Cu1.96Zn0.99Ge0.28Si0.74Se4 possesses an energy gap of approximately 1.86 eV. EuScCuS₃ exhibits an energy gap of about 1.63 eV. Cu0.8Ni0.2 has no energy gap: it is a metal. Another example is Sr₃Sc₂Cu₂Se₂O₅, with an energy gap of 2.9 eV. Consider CuSm₃GeS₇, which has an energy gap of around 2.29 eV. CuBiS₂ exhibits an energy gap of 1.65 eV.